Na2In2SiS6 has a 3.27 eV forbidden gap.

The forbidden gap in Na8Mn2(Ge2Se6)2 amounts to 1.95 eV.

The conduction band of NaCu5S3 lies around 0.49 eV above its valence band.

It takes around 2.82 eV to lift an electron across the forbidden gap of Zn0.9Ga0.1N0.1O0.9.